compound & method & value [K] \\
\hline
CeIn5Rh (P4/mmm): Néel temperature of the incommensurate helical antiferromagnetic order in undoped CeRhIn5, the reference for Co substitution & experiment & 3.8 \\
BaFeO3 (Pm-3m, powder): Neel temperature of bulk cubic BaFeO3 at ambient pressure: paramagnetic above, A-type helical (spiral) antiferromagnetic order of the Fe spins below & experiment & 111 \\
Al(FeB)2 (Cmmm, powder): Ferromagnetic Curie temperature of Mn-free Fe2AlB2, the reference for the Mn-substituted series & experiment & 292.4 \\
CoCO3 (R-3c): Néel temperature below which paramagnetic CoCO3 orders as a canted antiferromagnet (weak ferromagnet), with Co moments in the basal plane, parallel within each Co layer and antiparallel between adjacent layers (uncertainty 0.5 K) & experiment & 16.7 \\